## InAs (F-43m, film, 4 K): Decrease of the band gap of InAs1-xNx per 1% of As replaced by N, at 4 K, approximate (positive means the gap narrows)
Measured results
value: 63 meV per 1% N